CuNbO3 (monoclinic) is a semiconductor with a gap of 2.0 eV.

It takes 0.38 eV to lift an electron across the gap of Gd4Ti(SeO)4.